Another example is Dy4O4Se3, with a band gap of 1.32 eV.

SnS0.1Se0.9 possesses a band gap of 0.86 eV.

The band gap of Tl0.9In0.9Sn0.1Se2 is 1.66 eV.

AgAsSe2 and TlInGe2Se6 have band gaps of 0.9 and 2.38 eV, respectively.

CdGa2Se4 is a semiconductor. Its band gap is approximately 2.43 eV.

Sn3Se5S is a semiconductor with a band gap of around 1.41 eV.

Rb2MnP2Se6 is a semiconductor with a band gap of around 2.41 eV.

Hg3Se2Cl2 ($E_g$ = 3.2 eV) is a wide-gap material.

For CuGa0.95In0.05Se2, the band gap is 1.65 eV.